Table 8. Band-gap energy of some solids
Material	$E_g$ (eV)
CeCoSi	0
CeIrSi3	0
CaSiN2 (orthorhombic)	4.16
Al2SiO5	9.4
scandium monosilicide	0
uranium trisilicide	0